SrCrO4
Bandgap: 2.44 eV

YNbO4
Bandgap: 4.4 eV